Ta₂Al has no energy gap: it is a metal.

What is the energy gap of CuAlGeSe₄? It is approximately 2.25 eV.

The energy gap of NdAl₄Ge₂Au is 0 eV, as it is metallic.

PrTi₂Al₂₀ is a metal, with no energy gap.

For Ca₃AlSb₃, the energy gap is 0.65 eV.

Al(FeB)₂ has no energy gap: it is a metal.

Nb₂AlC is a metal (E_g = 0 eV).

For Al₂La, the energy gap is zero.

What is the energy gap of BaCo₂Al₉? It has none, as it is a metal.

The valence and conduction bands of Al0.2Ga1.8O3 are separated by 4.79 eV.